Zinc(II) selenide is a semiconductor. Its gap is approximately 2.7 eV.

Zinc sulfide (ZnS)'s gap is about 3.67 eV.

ZnLu2S4 has a 3.7 eV gap.

BaZnBO3F is known to have a gap of 5.56 eV.

ZnIn2S4 (hexagonal) possesses a gap of 2.29 eV.

With a gap of about 1.9 eV, zinc ferrite (ZnFe2O4) is a semiconductor.